The accepted value for the bandgap of CeNbO4 is 3.25 eV.

NbTe2 is a metallic conductor, and has no bandgap.